| Material | Forbidden gap (eV) |
|---|---|
| Sr4V2(Se2O7)3 | 2.66 |
| SrGa2Te4 | 0.93 |